When La2Sn2O7 (Fd-3m) is measured, the unit cell is a = 10.71 Å. When PbFe0.5Nb0.5O3 (Cm, 75 K) is measured, the unit cell is a = 5.68 Å, b = 5.66 Å, c = 4.02 Å. When Hg2GeO4 (Fddd) is measured, the unit cell is a = 6.6 Å, b = 10.6 Å, c = 11.48 Å, 14.3 Å³ per atom. When H5C5NO3 (Pnma, 293 K) is measured, the unit cell is a = 7.25 Å, b = 6.47 Å, c = 12.27 Å, 10.3 Å³ per atom. When MoP3Pb2O11 (P21/c, 294 K) is measured, the unit cell is 13.4 Å³ per atom. Researchers measured YOF (R-3m) and found that its unit cell is a = 3.8 Å, c = 18.89 Å, 13.1 Å³ per atom. When ZnTe (F-43m) is measured, the unit cell is a = 6.07 Å, 28.0 Å³ per atom. Researchers measured MnWO4 (P2/c) and found that its unit cell is a = 4.83 Å, b = 5.76 Å, c = 4.99 Å.